How wide is the band gap in Cs3Sb1.86Bi0.14Cl9? It's 2.88 eV. C5H6ClN3O2 has a 2.87 eV band gap. Take the band gap of TlHgCl3 to be approximately 2.74 eV. Cs2SnCl6 has a band gap of 3.9 eV.